The band gap of LaVSb3 is 0 eV, as it is metallic. La3In is a metal, with no band gap.